C22H22N2O2S2's bandgap is 2.73 eV. LaBrC has no bandgap: it is a metal. Thorium monocarbide (ThC) has no bandgap: it is a metal. Scandium monocarbide is a metallic conductor, and has no bandgap. Hafnium indium carbide has no bandgap: it is a metal. What is the bandgap of SrC6? It has none, as it is a metal.